For DyMn2O5, the bandgap is 1.78 eV.

Take the bandgap of Zn0.5Mg0.5Ga2O4 to be 4.75 eV.

Consider CaCuO2, which has a bandgap of 1.5 eV.

The bandgap is 4.6 eV in Ba2YTaO6, against 4.0 eV in As2O3.

For Bi4B2O9, the bandgap is 3.02 eV.

Consider Pb2MoO5, which has a bandgap of 4.25 eV.

Consider ScCuCa0.05O2, which has a bandgap of 3.93 eV.

$E_g$(Nd4Se3O4) = 1.87 eV.

What is the bandgap of Cs2O? It is 2.0 eV.